Table 6. Bandgap of some solids
Material	E_g (eV)
Cu3NbS3.2Se0.8	2.43
NaB3P2S10	3.42